LiZnP
Band-gap energy: 2.04 eV

Li₂TiTeO₆
Band-gap energy: 3.67 eV